The band gap in potassium chloropalladite (K2PdCl4) amounts to 1.83 eV.

K2ZnTe2 is a semiconductor. Its band gap is 3.0 eV.